How wide is the band gap in Cs4MnSb2Cl12? It's 2.98 eV. The band gap of Cs3Sb0.48Bi1.52Cl9 (2.88 eV) is narrower than that of CrCl3 (3.0 eV). CuCl is a wide-gap material whose band gap is about 3.4 eV. How wide is the band gap in CsPb2Cl3.57Br1.43? It's around 4.1 eV. Hg4BiSe2Cl5 exhibits a band gap of 2.53 eV. What is the band gap of KCl? It is 8.5 eV. HfNCl exhibits a band gap of about 3.5 eV. The conduction band of PbBiO2Cl lies 2.55 eV above its valence band. RbCl is characterized by a band gap of around 8.29 eV.